Pt₃Y₇ has no band gap: it is a metal. (NH₄)₂PtI₆ possesses a band gap of 1.36 eV. SrPt₂As₂ is a metal (Eg = 0 eV). PrPt₃Si is a metal (Eg = 0 eV).